Consider lead monotelluride (PbTe), which has a band gap of around 0.31 eV. For Pb3.0SBr1.2I2.8, Eg = 2.26 eV. Zr3Pb has no band gap: it is a metal. PbBi4Te7 has a 0.2 eV band gap. RbPb2Cl5 possesses a band gap of approximately 4.83 eV. Pb3Yb is a metal (Eg = 0 eV).